$E_g$(Sr2InSbO6) = 4.2 eV. For Ba2In2Si3O10S, $E_g$ = 4.64 eV. It takes 3.98 eV to lift an electron across the band gap of Ga1.4In0.6O3. LiInS2 ($E_g$ = 3.57 eV) is a wide-gap material. With a band gap of 0.7 eV, InN is a semiconductor. Ba2InSbSe5 is known to have a band gap of around 1.92 eV. What is the band gap of SnIn4S8? It is 2.0 eV. Pt3In2 is a metallic conductor, and has no band gap. In8S2.82Te12.18 has a wider band gap (1.12 eV) than In0.82Ga0.18As (0.54 eV).